For K₂Hg₃Sn₂S₈, $E_g$ = 2.4 eV.

NaCu₅S₃ is a narrow-gap material with a bandgap of 0.49 eV.

SmSF is a semiconductor with a bandgap of 2.53 eV.

The bandgap in SrS amounts to 4.1 eV.

The bandgap of Li₂Ga₂GeS₆ is about 3.51 eV.

The accepted value for the bandgap of CuLaPbS₃ is 1.5 eV.